Titanium digermanide (TiGe2) has a bandgap of 0 eV. It is a metal. Cu2ZnSn0.5Ge0.5S4 (Eg = 1.94 eV) is a semiconductor. LiGe2N3 (Eg = 4.16 eV) is a wide-gap material. The valence and conduction bands of zinc germanate (Zn2GeO4) are separated by about 4.68 eV.